Gap
- Sc(IO3)3: 4.52 eV
- Ba3GeO: 0.58 eV
- Ba2YNbO6: 3.8 eV
- BiB2O4F: 4.43 eV